Take the band gap of CeFe2Al10 to be around 0.06 eV.

Consider CdTeO3, which has a band gap of around 3.9 eV.

Pb0.9Cd0.1I2 is characterized by a band gap of 2.4 eV.

Another example is CsAgCdS2, with a band gap of 2.42 eV.

Zn0.92Cd0.08Se exhibits a band gap of around 2.61 eV.

For Cd(InTe2)2, the band gap is 1.15 eV.